IrSiY has a gap of 0 eV. It is a metal. What is the gap of Ca2Al3Si4? It has none, as it is a metal. The conduction band of Sr3MgSi2O8 lies approximately 5.96 eV above its valence band. Ce3Cl(SiS4)2 is characterized by a gap of approximately 2.77 eV. With a gap of 4.2 eV, SrSiN2 is a wide-gap material. What is the gap of CeCo2Si2? It has none, as it is a metal.